Reported measurements

[measured] C6H6O2N2S (P-1, 293 K): unit cell = 10.93 Å³ per atom
[measured] NpBi (Fm-3m): unit cell = a = 6.37 Å
[measured] Na4CoTeO6 (P2/c, 293 K): unit cell = 11.65 Å³ per atom
[measured] Rb2Cr2O7 (P-1, 293 K): unit cell = 17.71 Å³ per atom
[measured] LaP5 (P21/m): unit cell = a = 4.885 Å, b = 9.673 Å, c = 5.577 Å
[measured] H18PbC6Br4N2 (Cc, 295 K): unit cell = 12.51 Å³ per atom
[measured] InP (F-43m): unit cell = a = 5.869 Å, 25.27 Å³ per atom
[measured] Sr3CaS4 (Fm-3m): unit cell = a = 5.937 Å